Reported measurements

ThO2 (Fm-3m, polycrystal, 98% dense, load 9.81 N) by measurement -> Knoop hardness 7.45 GPa